ZnWO4 (P2/c, along a, 300 K) by measurement -> thermal conductivity 4.76 W/(m K)
ZrSbIr (F-43m, polycrystal, 97% dense, 300 K) by measurement -> thermal conductivity 9.3 W/(m K)
Zn0.88Mg0.12Se (F-43m, 295 K) by measurement -> thermal conductivity 6.204 W/(m K)
Pb0.8Sn0.2Se (Fm-3m, subtracted, 295 K) by measurement -> thermal conductivity 1 W/(m K)
Pb0.6Sn0.4Se (Fm-3m, subtracted, 295 K) by measurement -> thermal conductivity 0.76 W/(m K)
CdSnAs2 (I-42d, polycrystal, 98% dense, subtracted, 295 K) by measurement -> thermal conductivity 6 W/(m K)
Pb0.8Sn0.2Se0.8Te0.2 (Fm-3m, subtracted, 295 K) by measurement -> thermal conductivity 0.74 W/(m K)
BAs (F-43m, 295 K) by measurement -> thermal conductivity 1160 W/(m K)
GeSe (Pnma, 300 K) by measurement -> thermal conductivity 2.5 W/(m K)
SnSe (Pnma, along b, 300 K) by measurement -> thermal conductivity 2.3 W/(m K)
Mg2Ge0.8Si0.2 (Fm-3m, 300 K) by measurement -> thermal conductivity 4.05 W/(m K)
La0.005Sr1.995Nb2O7 (Cmc21, 97.8% dense, along b, 308 K) by measurement -> thermal conductivity 1.05 W/(m K)